Bandgap
- Pt2SnU2: 0 eV
- PuPd3: 0 eV
- PuC: 0 eV
- PuS: 0.24 eV
- Pu: 0 eV
- Pu3S4: 0.5 eV